Band gap
- Ti₂GeC: 0 eV
- SnZr0.58Ti0.42Se3: 0.78 eV